It takes about 0.92 eV to lift an electron across the forbidden gap of Cu4SnS4.

Eg(CaCuO2) = 1.5 eV.

How wide is the forbidden gap in Cu2ZnSn0.8Si0.2Se4? It's 1.3 eV.

With a forbidden gap of 2.41 eV, Ba3ScInO5Cu2S2 is a semiconductor.